The band gap is 1.88 eV for BaHf0.45Zr0.55S3 and 0 eV for Zr₅Si₃.